HgI (Eg = 2.37 eV) is a semiconductor. SrHgSnS4 is characterized by a band gap of around 2.72 eV. Take the band gap of Cd0.2995Hg0.7005Te to be 0.23 eV. The band gap of CaHg5 is 0 eV, as it is metallic. HgGa2Se4 exhibits a band gap of about 1.95 eV. Eg(Cd2Hg2Br2S2) = 2.41 eV.